Experimental results

## HfNbTi (Im-3m)
Lab-measured results
unit cell: a = 3.387 Å

## C6H13BrNO (P-1, 173 K)
Lab-measured results
unit cell: 9.04 Å³ per atom

## H5BrNO (P21/c, 223 K)
Lab-measured results
unit cell: 10.50 Å³ per atom

## C6H14O2NBr (Cc, 294 K)
Lab-measured results
unit cell: 9.48 Å³ per atom

## NaCa6TiSi4O18 (P-1)
Lab-measured results
unit cell: 13.02 Å³ per atom

## Na4ZrMo4O16 (I41/a)
Lab-measured results
unit cell: a = 11.03 Å, c = 11.68 Å, 14.21 Å³ per atom

## ZrNbC2 (Fm-3m)
Lab-measured results
unit cell: a = 4.581 Å

## Ta3PbS6 (P6322)
Lab-measured results
unit cell: a = 5.759 Å, c = 14.813 Å

## DyH9C4N2O8 (Pca21, 290 K)
Lab-measured results
unit cell: a = 18.331 Å, b = 6.596 Å, c = 7.599 Å, 9.57 Å³ per atom

## Li5SbO5 (C2/m)
Lab-measured results
unit cell: 9.64 Å³ per atom

## CeGeAu (P63mc)
Lab-measured results
unit cell: a = 4.46 Å, c = 7.936 Å, 22.79 Å³ per atom

## Mn5SiC (Cmc21)
Lab-measured results
unit cell: a = 10.198 Å, b = 8.035 Å, c = 7.63 Å, 11.16 Å³ per atom

## CsClF4 (C2/c, 100 K)
Lab-measured results
unit cell: a = 10.908 Å, b = 5.428 Å, c = 8.407 Å

## IrW (Pmma)
Lab-measured results
unit cell: a = 4.452 Å, b = 2.76 Å, c = 4.811 Å

## H7C2SN (Cc, 193 K)
Lab-measured results
unit cell: 9.54 Å³ per atom

## MoSe2 (P63/mmc, powder)
Lab-measured results
unit cell: c = 12.938 Å